Table 1. Forbidden gap of some solids
Material	$E_g$ (eV)
Ta2O5	4.0
Ta3Au	0
Cu3TaS4	2.75
SrTa2O6 (orthorhombic)	4.4
Ta2Ge	0
CaTa4O11	4.4
Sr5Ta4O15	4.75
Ta2Si	0
BiTaO4	2.7
Ta2Al	0